Iron diphosphide has a 0.37 eV band gap. BaOs4P12 is a metal ($E_g$ = 0 eV). CeOs4P12 is a narrow-gap material whose band gap is 0.3 eV. OsTa is metallic, so its band gap is 0 eV. What is the band gap of AsHfOs? It has none, as it is a metal. With a band gap of around 0.4 eV, osmium tetraphosphide is a narrow-gap material. OsW has no band gap: it is a metal. Another example is osmium(IV) sulfide (OsS2), with a band gap of approximately 2.0 eV. Osmium diboride (OsB2) is a metallic conductor, and has no band gap. Osmium disilicide (OsSi2) is characterized by a band gap of 1.4 eV.